Table 6. Band-gap energy of some solids
Material	Eg (eV)
Hf2Se3S	1.35
HfGe2	0
HfS2	1.96
HfRh	0
Ba4Hf1.056Zr2.944S12	1.88
Hf	0
HfB2	0
HfS0.8Se1.2	1.54
HfAl3	0
HfS1.2Se0.8	1.66